[measured] SrGa2Ge2O8 (P21/c): unit cell = 14.67 Å³ per atom
[measured] LaSe (Fm-3m): unit cell = a = 6.06 Å, 27.82 Å³ per atom
[measured] EuZn2P2 (P-3m1, trigonal anti-La2O3 (CaAl2Si2) type, 213 K): unit cell = a = 4.085 Å, c = 7.002 Å
[measured] LiTa3O8 (P21/c): unit cell = a = 7.41 Å, b = 5.1 Å, c = 15.12 Å
[measured] C6H3OCl3 (P21/c, 297 K): unit cell = 13.96 Å³ per atom
[measured] KMo2P3O13 (C2/c): unit cell = 14.18 Å³ per atom
[measured] ThRh3 (Pm-3m): unit cell = a = 4.173 Å, 18.17 Å³ per atom
[measured] C6H20O4N4SCl2 (C2/c, 110 K): unit cell = 9.13 Å³ per atom
[measured] CaGe1.8Si0.2 (R-3m, trigonal rhombohedral tr6 (CaSi2 type)): unit cell = a = 3.984 Å
[measured] Na2BaMg(PO4)2 (P-3m1): unit cell = a = 5.305 Å, c = 6.986 Å
[measured] ThSiO4 (I41/amd): unit cell = a = 7.133 Å, c = 6.319 Å, 13.39 Å³ per atom
[measured] AgBr (Fm-3m): unit cell = a = 5.774 Å, 24.07 Å³ per atom
[measured] LaPtSi (I41md, powder, tetragonal, ordered derivative of alpha-ThSi2 type): unit cell = a = 4.249 Å, c = 14.534 Å
[measured] (NH4)3CrO8 (I-42m, powder): unit cell = a = 6.97 Å
[measured] HC5NF4 (Pnma, 100 K): unit cell = a = 6.68 Å, b = 7.649 Å, c = 10.213 Å, 11.86 Å³ per atom
[measured] Ti0.94Gd0.06O2 (I41/amd, nanostructure): unit cell = a = 3.8 Å, c = 9.487 Å